The valence and conduction bands of TiIrSb are separated by about 2.4 eV.

For B4Ir4Tm, the bandgap is zero.

In4SnSe4 is a semiconductor with a bandgap of 1.6 eV.

In2O3(ZnO)3 has a bandgap of approximately 2.6 eV.

How wide is the bandgap in Zn3In2S6? It's approximately 2.81 eV.

It takes around 1.35 eV to lift an electron across the bandgap of InP.

What is the bandgap of Cs2InAgBr6? It is about 2.36 eV.

EuIr4In2Ge4's bandgap is 0.26 eV.

La2Ni2In is metallic, so its bandgap is 0 eV.

Nb2InC is metallic, so its bandgap is 0 eV.